| Material | Gap (eV) |
|---|---|
| (K3I)SmB12(GaS4)3 | 2.35 |
| Sm(FeGe)2 | 0 |
| samarium sesquitelluride (Sm2Te3) | 0.7 |
| samarium copper oxide (Sm2CuO4) | 1.2 |